SnMo₆S₈ is metallic, so its band gap is 0 eV.

For Pb₄(BO₃)₂SO₄, the band gap is about 3.65 eV.

The band gap of ZnS0.7O0.3 is about 3.1 eV.

How wide is the band gap in Rh₂S₃? It's 0.8 eV.